With a band gap of 2.34 eV, Eu2MnGe2S6O is a semiconductor.

Sr3Fe2Cl2O5 (Eg = 2.2 eV) is a semiconductor.

Sodium metaantimonate is characterized by a band gap of 3.6 eV.

For calcium pyroantimonate, the band gap is 4.02 eV.